K2Au4CdS4 exhibits a gap of about 2.79 eV. KSmGeSe4 is known to have a gap of approximately 2.2 eV. KEuSiS4 is known to have a gap of around 1.72 eV. K4GeP4S12 has a gap of about 3.0 eV. How wide is the gap in Na0.2K0.8AsSe2? It's about 2.07 eV. Elemental potassium is a metal (E_g = 0 eV).